Laboratory data

composition	melting point (measured) [K]
Au (Fm-3m)	1338
MnS (Fm-3m)	1883
EuB2O4 (Pbcn)	1273
C9H8N2O (P21/c)	519